Mn₄Si₇ is characterized by a gap of approximately 0.6 eV. MnGa₂Se₄ possesses a gap of around 2.5 eV. What is the gap of Mn₃AlN? It has none, as it is a metal. Lu₂NiMnO₆ (E_g = 1.56 eV) is a semiconductor. MnZnTe₂'s gap is about 2.0 eV. The gap of Mn is 0 eV, as it is metallic. MnCr₂O₄ (E_g = 2.5 eV) is a semiconductor. How wide is the gap in YMnO₃? It's 1.28 eV. What is the gap of SrMnGe₂O₆? It is about 3.39 eV. It takes around 0.7 eV to lift an electron across the gap of Mn₁₅Si₂₆.